Values from experiment

- V2O3 (R-3c, powder): Slope of the temperature of the transition from paramagnetic metal to antiferromagnetic insulator with Ti content in (V1-xTix)2O3, per 1% of V replaced by Ti; nearly linear from x = 0 to about 0.05 (negative: Ti lowers the ordering temperature; approximate): value (lab-measured) -23 K per % Ti
- V2O3 (R-3c, powder): Change in the temperature of V2O3's first-order transition between paramagnetic metal and antiferromagnetic insulator per 1% of the V replaced by Ti, almost linear up to about 5% Ti (negative: Ti lowers the ordering temperature): value (lab-measured) -23 K per % Ti